CuAlBrCl₃ is a wide-gap material. Its band gap is about 4.39 eV.

C12A7 is characterized by a band gap of around 7.0 eV.

Consider Al₂SiO₅, which has a band gap of 9.4 eV.

E_g(silver aluminum selenide (AgAlSe₂)) = 2.55 eV.

Take the band gap of strontium monoaluminate to be 6.5 eV.

With a band gap of about 5.6 eV, lanthanum aluminate is an insulator.

Ta₂Al has no band gap: it is a metal.

CeAlPd is a metal, with no band gap.

The valence and conduction bands of calcium thioaluminate are separated by 4.63 eV.

The accepted value for the band gap of aluminum selenide (Al₂Se₃) is 3.1 eV.